composition, source, unit cell
"C3H5N5 (P21/c, 7-layer polytype, 295 K)", experimental, "a = 7.45 Å, b = 6.81 Å"
"C20H8N2S4 (P21, 298 K)", experimental, b = 4.82 Å
Cu3Mo2H2O10 (P21/c), experimental, 12.3 Å³ per atom
CsBaCr3F12 (C2/c), experimental, 15.5 Å³ per atom
"H6C4N2O (Fdd2, 293 K)", experimental, "a = 11.72 Å, b = 16.95 Å, c = 9.9 Å, 9.5 Å³ per atom"
CeNi5Sn (P63/mmc), experimental, a = 4.88 Å
"La1.64Ca0.36Ga3O7.32 (P1, powder, interstitial-ordered melilite superstructure)", experimental, "a = 9.57 Å, b = 9.57 Å, c = 9.57 Å"
"CdAs (Pbca, powder)", experimental, "a = 5.99 Å, b = 7.82 Å, c = 8.01 Å"
NbSiPt (Pnma), experimental, "a = 6.41 Å, b = 3.82 Å, c = 7.36 Å, 15.0 Å³ per atom"
Er2Ni2Sn (P4/mbm), experimental, c = 3.64 Å
"ScCuSn (P63mc, powder)", experimental, "a = 4.39 Å, c = 6.83 Å"
KPH2O4 (P212121), experimental, "a = 6.95 Å, b = 7.43 Å, c = 7.43 Å, 12.0 Å³ per atom"